CaTa4O11
Band gap: 4.4 eV

strontium yttrium tantalate
Band gap: 4.7 eV

Rb6Ta4S25
Band gap: 2.35 eV

TaIrGe
Band gap: 1.64 eV

Nb0.78Ta0.22CuO3
Band gap: 1.97 eV

gallium tantalate
Band gap: 4.61 eV

Ti75Ta25
Band gap: 0 eV

CsCdTbSe3
Band gap: 2.67 eV

diterbium trioxide
Band gap: 3.8 eV

Tb4O4Se3
Band gap: 1.38 eV